composition, source, value [meV]
"Al2GaN3 (P63mc, film): Effective activation energy of the Si donor (depth below the conduction band, positive) in wurtzite Al0.7Ga0.3N with 6.8e19 cm-3 Si", experimental, 7
"AlCuSe2 (I-42d, film): Activation energy (height above the valence band) of the acceptor in the Zn-related donor-acceptor pair emission at 2.51 eV in lightly Zn-doped CuAlSe2", experimental, 230